Measured properties

In the laboratory, CdH8C6S2N6 (Pbcn, 293 K) shows a unit cell of a = 13.31 Å, b = 10.217 Å, c = 8.052 Å, 11.90 Å³ per atom.

According to lab measurements, Co1.2Al1.8O4 (Fd-3m) has a unit cell of a = 8.103 Å.

According to lab measurements, ZrS2 (P-3m1, powder, 1T trigonal) has a unit cell of a = 3.663 Å, c = 5.827 Å.

According to lab measurements, DyPd2P2 (I4/mmm, powder) has a unit cell of c = 9.85 Å.